Table 6. Bandgap of some solids
Material	Eg (eV)
NaVO3	3.1
VH0.5	0
Ti0.875V0.125O2	2.59
IrV2	0
Ni3V2O8	2.29
V	0